CuPbAsS3
Energy gap: 1.33 eV

Cu2PbSiS4
Energy gap: 1.69 eV

Ag2PbGeS4
Energy gap: 1.68 eV

lead(II) chromate (PbCrO4)
Energy gap: 2.3 eV

barium orthoplumbate (Ba2PbO4)
Energy gap: 1.7 eV

Pb2TiOF(SeO3)2Cl
Energy gap: 3.34 eV